Experimental results

Experiment gives Sr3ReO5Br2 (Cmcm) a unit cell of a = 5.71 Å, b = 13.34 Å, c = 11.3 Å. Experiments find that Sr5Au2O8 (F222) has a unit cell of a = 6.52 Å, b = 11.74 Å, c = 11.74 Å, 15.0 Å³ per atom. Experiments find that LaRuPO (P4/nmm, powder) has a unit cell of a = 4.05 Å, c = 8.41 Å. Experiment gives C6H7O4Br (P21, 173 K) a unit cell of 10.8 Å³ per atom. Experiment gives Sn0.75Pb0.25Bi4Te7 (P-3m1) a unit cell of a = 4.41 Å, c = 23.96 Å. Experiments find that LaCo0.75Fe0.25O3 (R-3c) has a unit cell of a = 5.46 Å, c = 13.19 Å. Experiments find that KCa7Si3O12F3 (P31c, 298 K) has a unit cell of a = 10.82 Å, c = 6.65 Å, 13.0 Å³ per atom. Experiment gives CsTb2Ag3Te5 (Cmcm, 293 K) a unit cell of a = 4.54 Å, b = 16.3 Å, c = 18.5 Å, 31.1 Å³ per atom. Experiment gives V8O15 (P-1) a unit cell of c = 13.1 Å. Experiments find that Cs2NaBiCl6 (Fm-3m, 298 K) has a unit cell of a = 10.84 Å, 31.9 Å³ per atom. Experiment gives CrCu(PSe3)2 (C2) a unit cell of a = 6.22 Å, b = 10.77 Å, c = 6.93 Å. Experiment gives Nb0.45Ti0.54Cr2.01 (Fd-3m) a unit cell of a = 6.95 Å.